The accepted value for the band gap of RbBe2BO3F2 is approximately 8.18 eV.

Holmium dodecaboride is a metal (Eg = 0 eV).

MgAlB4 is a metallic conductor, and has no band gap.

It takes approximately 5.33 eV to lift an electron across the band gap of Zn2BHO4.

The band gap of iron tetraboride (FeB4) is 0 eV, as it is metallic.

The valence and conduction bands of triboron silicide (SiB3) are separated by about 2.0 eV.